Laboratory data

As measured, Re2Zr (P63/mmc, powder, hexagonal MgZn2-type C14 Laves phase) is found to have a unit cell of c = 8.636 Å.
InSb2S4Cl (C2/m, 293 K) was studied experimentally, and its unit cell equals 24.32 Å³ per atom.
Ba5Ta4O15 (P-3m1, powder, 298 K) was studied experimentally, and its unit cell equals a = 5.789 Å, c = 11.82 Å.
As measured, KUF6 (C2/m, powder, 295 K) is found to have a unit cell of a = 11.486 Å.
As measured, Ga9Ir2 (Pc) is found to have a unit cell of 16.48 Å³ per atom.
ZrH2C2O6 (C2/c, 293 K) was studied experimentally, and its unit cell equals 10.13 Å³ per atom.
Fe2.473Mn0.493O4 (Fd-3m) was studied experimentally, and its unit cell equals a = 8.461 Å.
As measured, CdBiS2Br (C2/m, 293.15 K) is found to have a unit cell of a = 12.977 Å.
As measured, NdVO3 (Pnma) is found to have a unit cell of c = 5.451 Å.
As measured, Ce2CuSi3 (P6/mmm) is found to have a unit cell of a = 4.059 Å, c = 4.294 Å.
As measured, Ca10Mg2Sb9 (P42/mnm) is found to have a unit cell of a = 11.844 Å, c = 17.297 Å, 28.88 Å³ per atom.
Zn0.07Ga0.93N0.93O0.07 (P63mc) was studied experimentally, and its unit cell equals a = 3.197 Å, c = 5.19 Å.
As measured, FeB (Pnma) is found to have a unit cell of a = 5.495 Å, b = 2.946 Å, c = 4.053 Å, 8.20 Å³ per atom.
As measured, C2HN7O6 (P21/c, 100 K) is found to have a unit cell of 11.85 Å³ per atom.
As measured, C14H18Cl2CsGe2I7N2 (Aem2, 150 K) is found to have a unit cell of a = 8.407 Å, b = 45.002 Å, c = 8.331 Å, 17.13 Å³ per atom.
As measured, PrHg (Pm-3m) is found to have a unit cell of a = 3.799 Å, 27.41 Å³ per atom.
As measured, Ba5P4 (Cmce) is found to have a unit cell of a = 16.521 Å, b = 8.342 Å, c = 8.422 Å.
C6H7O3F (P1, 150 K) was studied experimentally, and its unit cell equals 8.39 Å³ per atom.
Cs3YF6 (I4/mmm) was studied experimentally, and its unit cell equals a = 6.89 Å, c = 9.78 Å, 23.21 Å³ per atom.
As measured, C7H8N4S (P21, 5-layer polytype, 296 K) is found to have a unit cell of a = 4.472 Å, b = 5.353 Å, c = 17.573 Å.
As measured, TePb (Fm-3m, 298 K) is found to have a unit cell of a = 6.454 Å, 33.61 Å³ per atom.
C6H5O2NSCl2 (P21/c, 302 K) was studied experimentally, and its unit cell equals 12.86 Å³ per atom.
As measured, Ca9Mn4Bi9 (Pbam, 90 K) is found to have a unit cell of a = 12.499 Å, b = 22.367 Å, c = 4.706 Å, 29.90 Å³ per atom.
As measured, Sr4Bi2O (I4/mmm, 298 K) is found to have a unit cell of c = 17.548 Å.